Eg(Mn₄Ta₂O₉) = 3.5 eV. MnGa₄ is a metallic conductor, and has no energy gap. Platinum manganese is a metal, with no energy gap. MnTa₄S₈ has an energy gap of 0 eV. It is a metal.